CsCdInTe3
Energy gap: 1.78 eV

CsCdBr3
Energy gap: 4.1 eV